Take the band gap of bismuth iron chromium oxide to be 1.5 eV. E_g(Bi2CrO6) = 2.05 eV. Thulium orthochromite (TmCrO3) is a wide-gap material whose band gap is 3.29 eV. UCoGa has no band gap: it is a metal.